[measured] WS2 (P63/mmc, 290 K): Fall in the electrical resistivity of bulk 2H-WS2 at 290 K as pressure rises from 10 GPa (2e2 Ohm cm) to 36 GPa (3e-4 Ohm cm), across its metallisation (positive: resistivity decreases): value = 6 orders of magnitude